CaAl2Si2 is metallic, so its band gap is 0 eV.

Ca2.5Sr0.5Ti2O7 has a 3.9 eV band gap.

Take the band gap of Ca3AlSb3 to be around 0.65 eV.

$E_g$(Cd0.5Ca0.5O) = 2.83 eV.